Take the bandgap of potassium lead chloride (KPb2Cl5) to be approximately 4.79 eV. For Gd2CCl2, E_g = 0.39 eV. Cs4PbCl6 has a bandgap of 4.37 eV. Consider CsPbBr2.4Cl0.6, which has a bandgap of around 2.41 eV. How wide is the bandgap in CuAlBr3Cl? It's 4.39 eV. With a bandgap of 7.5 eV, strontium chloride (SrCl2) is an insulator. E_g(Cs2KBiCl6) = 3.35 eV. How wide is the bandgap in tritellurium dichloride? It's 1.52 eV. Yttrium sesquichloride (Y2Cl3) and CuTeCl have bandgaps of 1.14 and 1.4 eV, respectively.